Band gap
- Al2Te3: 2.5 eV
- Ga2Se1.2Te1.8: 1.3 eV